Energy gap
- LaIrSi3: 0 eV
- Ir3Y: 0 eV
- B4Ir4Tm: 0 eV
- Ir: 0 eV
- Zr2Ir: 0 eV
- SrIr2: 0 eV